C (P63/mmc, graphite): 2D' peak shift per hydrostatic pressure | measured | value 9 cm-1/GPa
Zn(GaSe2)2 (I-4, 295 K): Initial slope of the frequency of the highest A-symmetry Raman mode (207.9 cm-1) with hydrostatic pressure (not shear), the linear term of a quadratic fit; positive means the mode stiffens on compression | measured | value 3.03 cm-1/GPa
MgTiO3 (R-3, powder, 295 K): Pressure slope of the Raman mode at 397 cm-1 (bend, assigned Eg by the authors), linear fit from 0 to 12 GPa; positive means the frequency rises on compression | measured | value 2.813 cm-1/GPa
ScVO4 (I41/amd, powder): Pressure coefficient dω/dP of the T(B1g) translational Raman mode (180.5 cm-1 at ambient pressure) of zircon-type ScVO4, hydrostatic compression to about 8 GPa; positive means the frequency rises with pressure | measured | value 2.42 cm-1/GPa
Sb2S3 (Pnma, powder, 295 K): Linear coefficient, at zero pressure, of the 158 cm-1 Ag Raman mode's frequency under hydrostatic pressure (not uniaxial stress); positive means stiffening on compression | measured | value 7.02 cm-1/GPa
TiS3 (P21/m, monoclinic): I-Ag rigid chain mode (176 cm-1), linear slope up to 26.3 GPa | measured | value 3.87 cm-1/GPa
CaTiO3 (Pnma, orthorhombic perovskite, 300 K): Ag mode at 251 cm-1, linear fit 0-25 GPa | measured | value 1.97 cm-1/GPa
MgTiO3 (R-3, powder, 295 K): Pressure slope of the Raman mode at 352 cm-1 (bend, assigned Ag by the authors), linear fit from 0 to 12 GPa; positive means the frequency rises on compression | measured | value 2.863 cm-1/GPa